The valence and conduction bands of KHfCuS₃ are separated by 1.7 eV.

HfGeTe₄ has a band gap of 0.6 eV.